- Si (I41/amd, powder, 300 K): Volume change of Si on going from the diamond structure to beta-tin at the measured transition pressure of 11.7 GPa at room temperature, V_beta-tin - V_diamond (94.17 minus 122.48 bohr^3 per atom); negative means that beta-tin is denser: value (measured) -28.31 bohr^3 per atom